The bandgap of UCo2Zn20 is 0 eV, as it is metallic.

Sr2ZnGe2O7 has a 4.31 eV bandgap.